Al₂Te₃
Band gap: 2.5 eV

ThTeO
Band gap: 1.45 eV